Pd5Te has a band gap of 0 eV. It is a metal. Take the band gap of K2TeBr6 to be about 2.17 eV. E_g(Ag2GeTe3) = 0.25 eV. CuTeI exhibits a band gap of 1.4 eV. Cu0.68Ag0.3InTe2 is characterized by a band gap of 0.9 eV. E_g(AgBiTe2) = 0.3 eV. What is the band gap of Sb2Te3? It is around 0.3 eV. For TmTe, E_g = 0.3 eV. AgTe3 is metallic, so its band gap is 0 eV. It takes 1.0 eV to lift an electron across the band gap of MoTe2.